CeErS3 is a semiconductor whose band gap is about 1.3 eV.

What is the band gap of Er? It has none, as it is a metal.

TlErP2Se6 is a semiconductor. Its band gap is about 2.13 eV.

For Dy, the band gap is zero.

Lu0.5Dy0.5VO4 ($E_g$ = 3.64 eV) is a wide-gap material.

The valence and conduction bands of DyVO4 are separated by around 3.72 eV.

Dy2O3's band gap is approximately 5.0 eV.

The valence and conduction bands of Dy3GaS6 are separated by 2.8 eV.

With a band gap of 2.58 eV, Dy4GaSbS9 is a semiconductor.

LaNi3Cu2 is a metal ($E_g$ = 0 eV).